| Material | Band gap (eV) |
|---|---|
| Tl2SnHgSe4 | 1.26 |
| CdHgC4(SN)4 | 3.27 |
| HgIBr | 2.7 |
| HgMg3 | 0 |
| HgCl2 | 4.4 |
| Tl2Hg3Te4 | 0.9 |